Laboratory data

composition	value (experimental) [1e-4 per GPa]
Mg (P63/mmc, powder, 300 K): Initial slope of the axial ratio c/a of hcp Mg (1.624 at zero pressure) with pressure, the linear term of a quadratic fit up to 18.6 GPa, under near-hydrostatic compression rather than biaxial strain; negative means c/a falls on compression	-9.3